How wide is the band gap in LaOCuSe? It's around 2.8 eV. The band gap in CsAgPSe3 amounts to approximately 2.55 eV.